Ni21Zr8 is a metal ($E_g$ = 0 eV).

NiZr2 is a metal ($E_g$ = 0 eV).

PtZr is a metallic conductor, and has no band gap.

Cu2ZnSn0.1Ge0.9S4 is a semiconductor. Its band gap is 2.2 eV.

BaZn2As2 exhibits a band gap of about 0.23 eV.

The valence and conduction bands of Cu2Ga2.4ZnS5.6 are separated by around 2.3 eV.